Measured properties

[experimental] TiCo (Pm-3m): Critical Co fraction x in Ti(Fe1-xCox) on the Fe-rich side: long-range ferromagnetic order is lost again once Fe replaces more than about 75% of the Co in TiCo: value = 0.25 Co fraction x in Ti(Fe1-xCox)